Reported measurements

formula & method & unit cell \\
\hline
CaYAlO4 (I4/mmm) & experiment & c = 11.87 Å \\